Table 9. Bandgap of some solids
Material	$E_g$ (eV)
BaZr0.9999Bi0.0001O3	4.9
Zr0.8Ti0.2S3	1.65
BaHf0.057Zr0.943S3	1.87
Zr3Sn	0
Ti0.25Zr0.75	0
RbCuZrSe3	0.95
BaZrO3	5.3
ZrZn2	0